Consider Ag2Nb4O11, which has an energy gap of 3.1 eV. Take the energy gap of LaCrO3 to be 3.21 eV. SrBi2Nb2O9 is characterized by an energy gap of 3.43 eV. How wide is the energy gap in NiAl2O4? It's approximately 3.34 eV. The conduction band of TmV2BiO8 lies 2.61 eV above its valence band. The energy gap in RbIO3 amounts to approximately 4.0 eV.